Laboratory data

compound	value (measured) [1]
GdMnO3 (Pnma, powder, orthorhombic perovskite, 300 K): B0' at zero pressure, third-order Birch-Murnaghan fit up to 45 GPa	3.01
NiCO3 (R-3c): Ratio of orbital to spin angular momentum, |l|/|s| (+/-0.2), of the ordered Ni moment in the canted antiferromagnetic state, in which Ni planes alternate in sign	0.3
Sb2Te3 (R-3m, powder, rhombohedral (phase I)): B0' at zero pressure, Birch-Murnaghan fit	5.1
Mn5Si3 (P63/mcm, powder, 270 K): Fraction of the 4d (chain) metal sites occupied by Fe in Mn2Fe3Si3 (60% of Mn replaced by Fe; a random distribution would give 0.6)	0.933
LaCO3F (P-62c, hexagonal bastnäsite, 300 K): K', third-order Birch-Murnaghan fit to measured volumes	5.58
MgO (Fm-3m, nanostructure, 77 K): Average isotropic effective g-factor of the ground doublet (effective spin 1/2) of high-spin Co2+ on octahedral Mg sites in MgO with 1 at% Co, at 77 K	4.25
VN (Fm-3m): Pressure derivative of the bulk modulus, B0' = dB/dP at zero pressure (positive: stiffens on compression), from volume against quasi-hydrostatic pressure to 29 GPa (fitted together with B0 = 300 GPa)	3.6
GaAs (F-43m, 298 K): Pressure derivative dB/dP of the isothermal bulk modulus in the volume-pressure equation of state, near zero pressure at 25 °C (positive: the crystal gets harder to compress as hydrostatic pressure rises)	4.67
GaSb (F-43m, 298 K): Hydrostatic pressure derivative dc44/dP of the adiabatic elastic constant c44 of zinc-blende GaSb, to 2 kbar at 25 degC; positive means stiffening under compression	1.01
In (I4/mmm): Room-temperature axial ratio c/a of indium with 4.58 at.% Cd, in the face-centred tetragonal cell (1 is cubic); Cd lowers it from the 1.075 quoted for pure In	1.0385
NbN (Fm-3m, powder): Curvature of the volume-pressure curve of rock-salt NbN: pressure derivative of the bulk modulus B0' = dB/dP at zero pressure (positive means stiffening under compression; uncertainty 0.2, with B0 = 319 GPa)	4.4
B6P (R-3m, powder): Anderson-Grüneisen parameter of B12P2, the isothermal derivative d ln(volume expansion coefficient)/d ln(volume), fitted to p-V-T data up to 26 GPa and 2600 K (positive: thermal expansion falls under compression)	6
Mn5Si3 (P63/mcm, powder, 300 K): Fraction of the 6g metal sites occupied by Fe in Mn3Fe2Si3 (40% of Mn replaced by Fe; a random distribution would give 0.4)	0.157
P (R-3m, powder, 295 K): Pressure derivative of the bulk modulus, K0' = dK/dP (positive means stiffening), of A7 phosphorus, fitted to its volume under hydrostatic pressures of 5 to 10.5 GPa at room temperature with K0 = 64.8 GPa	2.4
Cr2O3 (R-3c, powder, 300 K): Mode Grüneisen parameter -dln(frequency)/dln(V) of the Raman line of Cr2O3 at 397 cm-1, from its measured pressure shift and a literature bulk modulus; positive means it stiffens under compression. Earlier work assigned the line to a magnon, but the authors do not rule out a phonon	1.06
Cu (Fm-3m, 295 K): Ratio R(p)/R(1 atm) of copper's electrical resistance at a pressure of 10,000 kg/cm2 (0.98 GPa) to that at one atmosphere, at room temperature; below 1 means that it falls under pressure. A resistance ratio, not corrected for the change of dimensions	0.981
AlH3 (R-3c): Pressure derivative of the bulk modulus, K0' = dK/dP (positive: stiffens under compression), of alpha-AlH3, from an equation-of-state fit to the measured cell volume against pressure	3.5
NaBH4 (P42/nmc, powder, 186 K): Axial ratio c/a, referred to the cubic cell, of ordered tetragonal NaBH4 just below the transition near 186 K; it jumps to this value from 1 in the orientationally disordered cubic phase	0.964
BaTiO3 (R3m, 4.2 K): EPR g factor of an isolated Pt3+ ion (5d7, spin 1/2, one electron more than Pt4+) on a Ti site of rhombohedral BaTiO3 at 4.2 K, with the field perpendicular to the centre's tetragonal Jahn-Teller axis, at zero stress	2.455
LaAlO3 (R-3c, polycrystal): Effective g factor of the single X-band EPR line of low-spin Ni3+ substituting for Al in LaAl1-xNixO3 ceramic (x up to 0.12); the line broadens below about 40 K, which is attributed to Jahn-Teller distortion of the Ni site	2.148
TiN (Fm-3m, powder): Mode Grüneisen parameter (-dln(frequency)/dln(volume)) of the longitudinal acoustic (LA) band in the Raman spectrum of rock-salt TiN, compressed up to about 60 GPa; positive means the frequency rises under compression; uncertainty 0.15	0.54
SiC (F-43m, film, 295 K): longitudinal gauge factor along [100] (relative change of resistance per unit of tensile strain parallel to the current) of a p-type single-crystal 3C-SiC film on Si(100), at room temperature	5.8
Cd0.89Be0.11Te (F-43m, zincblende): B0' at zero pressure from Birch-Murnaghan fit	4
In (I4/mmm, powder, 78 K): axial ratio c/a of the face-centred tetragonal cell (1 for fcc) at 78 K, in In with 2.524 at.% Sn	1.0922